Laboratory data

[experimental] TaSe2 (P63/mmc): Temperature below which trigonal prismatic coordination (2H) is stable in TaSe2; on heating past it, polytypes mixing prismatic and octahedral layers become stable, and the fully octahedral 1T form above 880 °C: value = 800 degC
[experimental] BaTiO3 (Amm2, powder): Temperature of the ferroelectric rhombohedral to ferroelectric orthorhombic (Amm2) transition with 20% of Ba replaced by Sr; lower than the -80 degC of undoped BaTiO3 in the same study: value = -90 degC
[experimental] PbS (Fm-3m): Critical (upper consolute) temperature of the miscibility gap in rock-salt PbS1-xTex (PbS-PbTe join): below it the solid solution separates into PbS-rich and PbTe-rich phases, above it Te replaces S in any amount: value = 805 degC
[experimental] LiTaO3 (R3c, polycrystal): Ferroelectric Curie temperature of Li(1-3x)Mg(4x)Ta(1-x)O3 at x = 0.103 (0.41 Mg per formula, four Mg replacing three Li and one Ta, at the solubility limit); it rises with Mg from the roughly 660 °C quoted for undoped stoichiometric LiTaO3: value = 765 degC
[experimental] HgS (F-43m, powder): Equilibrium temperature of the structural transition between zinc-blende metacinnabar (stable above) and cinnabar (P3121, stable below), for stoichiometric HgS in equilibrium with liquid mercury and vapour; uncertainty 2 degC: value = 345 degC
[experimental] TiPt (Pmma): Austenite finish temperature (orthorhombic B19 to cubic B2, on heating) of TiPt with 10% of the Pt replaced by Co (Ti50Pt45Co5), down from 1057 degC in undoped TiPt: value = 1003 degC
[experimental] BaTiO3 (P4mm, polycrystal): Ferroelectric Curie temperature (tetragonal to cubic) of BaTi1-xZrxO3 with x = 0.017 of the Ti replaced by Zr: value = 127.9 degC
[experimental] MnAlCu2 (Fm-3m, polycrystal): Ferromagnetic Curie temperature of Cu2MnAl with 4% of the Mn replaced by Cu (24 at.% Mn, 25 at.% Al); the stoichiometric alloy gives 368 degC by the same method: value = 346 degC
[experimental] LaNbO4 (I41/a, polycrystal, 99% dense): Temperature of the monoclinic (fergusonite) to tetragonal (scheelite) structural transition with 5% of Nb replaced by As; tetragonal above it (495 degC undoped): value = 433 degC
[experimental] TiPd (Pmma): Martensite start temperature (cubic B2 to orthorhombic B19, on cooling) of TiPd with 6% of the Ti replaced by Zr (3 at% Zr), lowered from 527 degC in undoped TiPd: value = 491 degC
[experimental] Cu3Au (Pm-3m): Drop in the chemical order-disorder (L12 to disordered fcc) transition temperature of Cu3Au on adding 1.3 at.% Al; a temperature difference, positive meaning lower than in Al-free Cu3Au (the site that Al takes is not stated): value = 40 degC
[experimental] AlFe3 (Fm-3m, polycrystal): Chemical ordering temperature (B2 to homogeneous D03, on cooling at 2 K/min, approximate) of Fe73.5Al13.9Ga12.6, i.e. slightly Fe-poor Fe3Al with about 48% of the Al replaced by Ga; the temperature itself, not a shift from Fe3Al: value = 630 degC
[experimental] BaTiO3 (R3m, film): Ferroelectric-to-paraelectric ordering (Curie) temperature of a symmetric (001) BaTiO3/BaZrO3 superlattice with 6.67 nm of BaTiO3 and 6.65 nm of BaZrO3 per period (about 16 cells of each); far higher than in bulk BaTiO3, and second-order in character: value = 393 degC
[experimental] LaNbO4 (I41/a, polycrystal, 93% dense): Ferroelastic transition temperature (tetragonal scheelite above, monoclinic fergusonite below) of LaNbO4 with 10% of Nb replaced by Ta and 2% of La by Sr; Ta raises it from about 500 degC in pure LaNbO4: value = 561 degC
[experimental] RbI (Fm-3m): Melting temperature at the minimum of the RbI-RbBr liquidus, reached with 50% of the I replaced by Br; lower than the 647 °C of pure RbI: value = 618 degC
[experimental] MnAlCu2 (Fm-3m, polycrystal): Ferromagnetic Curie temperature of Cu2MnAl with 10% of the Mn replaced by Cu (22.5 at.% Mn, 25 at.% Al); the stoichiometric alloy gives 368 degC by the same method: value = 318 degC
[experimental] FeS (P63/mmc, powder): Temperature of the alpha transition, at which NiAs-type (P63/mmc) FeS changes abruptly to the troilite superstructure (P-62c) on cooling at ambient pressure; troilite is the stable form below it: value = 142 degC
[experimental] TiPd (Pm-3m): Martensite start temperature Ms of equiatomic TiPd: on cooling, the cubic CsCl-type (B2) phase begins to transform to orthorhombic B19 (Pmma), the low-temperature phase: value = 510 degC
[experimental] MnGaGe (P4/nmm): Curie temperature of MnGaGe, below which it is ferromagnetic with the easy axis along c: value = 185 degC
[experimental] B2Mo (P6/mmm, powder): Annealing temperature above which ball-milled hexagonal (AlB2-type) MoB2 with 20% of its Mo replaced by Cr partly transforms to the rhombohedral phase. Cr raises it from 1000 degC in Cr-free MoB2, and with 40% Cr or more the powder stays hexagonal up to 1400 degC. It is an onset seen on annealing, not an equilibrium transition temperature: value = 1300 degC
[experimental] Bi2Pd (C2/m): Transition temperature of Bi2Pd from monoclinic α (C2/m, stable below it) to tetragonal β (I4/mmm, stable above it, up to 490 °C) at ambient pressure: value = 380 degC
[experimental] LaNbO4 (C2/c, polycrystal, 96% dense): Temperature of the transition from monoclinic fergusonite to tetragonal scheelite in LaNbO4 with 20% of Nb replaced by As (undoped: 495 degC): value = 156 degC